Bismuthyl bromide has a bandgap of around 2.75 eV. With a bandgap of 3.9 eV, tetracesium lead hexabromide (Cs4PbBr6) is a wide-gap material. Cs2SnCl5.6Br0.4 is a wide-gap material with a bandgap of 3.87 eV. Cs2NaLu0.995Ce0.005Br6 possesses a bandgap of about 6.46 eV. The bandgap of CsPbBr2.4Cl0.6 is 2.41 eV. Sodium bromide is an insulator whose bandgap is about 7.5 eV.